Table 2. Band gap of some solids
Material	$E_g$ (eV)
cesium hexabromoplatinate (Cs₂PtBr₆)	1.88
UPt₂	0
UPt₃	0
LaPt₅	0